| Compound | E_g (eV) |
|---|---|
| In4Te3 | 0.48 |
| In0.8Ga1.2HgSe4 | 1.89 |
| BaCu3InS4 | 2.02 |
| Zn3In2S6 | 2.81 |
| In8S2.82Te12.18 | 1.12 |
| Ga0.6In0.4Sb | 0.4 |
| Ga0.90In0.10Se | 1.92 |
| In0.93Ga0.07As | 0.48 |
| Al0.44In0.56P | 2.33 |
| KInSnS4 | 2.3 |